| Crystal | Bandgap (eV) |
|---|---|
| La3LuSe6 | 1.26 |
| LaCd3P3 | 0.73 |
| La2Mn2Se2O3 | 1.38 |
| La2C2I2 | 0 |
| La2O3 | 6.0 |
| LaPd2Ge2 | 0 |